The bandgap is 3.8 eV for terbium sesquioxide, 6.97 eV for Ba2Mg(BO2)6, 3.87 eV for LaTa3O9, 0 eV for NiAg2O2, 3.35 eV for lanthanum hafnium oxynitride and 5.1 eV for lithium nickel phosphate (LiNiPO4).